CeV₂BiO₈ is characterized by an energy gap of around 1.69 eV.

Consider Lu0.5Tb0.5VO4, which has an energy gap of about 3.0 eV.

VRe₃ has an energy gap of 0 eV. It is a metal.

What is the energy gap of Ti0.9375V0.0625O2? It is 2.91 eV.

For Cs₂LiVO₄, the energy gap is around 3.7 eV.

VB₂ is a metal, with no energy gap.

For V₂PbO₆, the energy gap is about 2.6 eV.

For Ba₂V₂O₇, Eg = 3.09 eV.

VC0.5 has an energy gap of 0 eV. It is a metal.

Take the energy gap of Ba₃(VO₄)₂ to be 3.8 eV.